For CsPbBr1.8Cl1.2, the bandgap is 2.53 eV. CsZnDyTe₃ is a semiconductor whose bandgap is around 2.12 eV. For Cs₃BAs₂, the bandgap is 1.8 eV. CsCdTmTe₃ exhibits a bandgap of about 2.01 eV.